CuAlSe2's gap is approximately 2.67 eV. AgAlTe2 is characterized by a gap of 2.27 eV. What is the gap of VNi2Al? It has none, as it is a metal. CuAl0.5Ga0.5Se2 and Li3AlP2 have gaps of 2.21 and 2.75 eV, respectively. Al2S3 has a 4.1 eV gap. Mn2Al3 is a metal, with no gap. Al8Fe4Np has a gap of 0 eV. It is a metal. For Al1.04In0.96P2, $E_g$ = 2.3 eV. The gap of FeGa2.634Al0.366 is 0.4 eV.